What is the energy gap of CeIrIn5? It has none, as it is a metal. Ga1.8In0.2O3 exhibits an energy gap of about 4.36 eV.